Bandgap
- CeRu4As12: 0.1 eV
- Li0.2Na0.8AsSe2: 1.57 eV
- RuAs2: 0.8 eV
- NaSnAs: 0.65 eV
- Th3As4: 0.43 eV
- Zn3As2: 0.93 eV
- OsAsS: 1.3 eV
- CsFe2As2: 0 eV
- Sn4As3: 0 eV
- KTiAsO5: 3.29 eV